Values from experiment

composition	Debye temperature (measured) [K]
PdTe (P63/mmc, NiAs-type hexagonal, calorimetric)	213
ZrC (Fm-3m)	699
Fe0.31Ni0.69 (Fm-3m, elastic)	465
Cr (Im-3m)	630
Pt3Tl2 (P63/mmc, hexagonal Pt3Tl2 type, calorimetric)	218
Cd (P63/mmc)	209
BaAl2O4 (P63, polycrystal, calorimetric)	428
Mn3.06Sn0.94 (P63/mmc, calorimetric)	280